formula & method & value [wt% Cr] \\
\hline
Cu (Fm-3m, polycrystal): Equilibrium solubility limit of Cr in solid fcc Cu at 1000 degC, against Cr precipitates (rises with temperature) & experiment & 0.4 \\
Cu (Fm-3m, polycrystal): Equilibrium solubility limit of Cr in solid fcc Cu at 1050 degC, against Cr precipitates (rises with temperature) & experiment & 0.6 \\